In the laboratory, CdPdF6 (R-3, powder) shows a unit cell of a = 5.08 Å.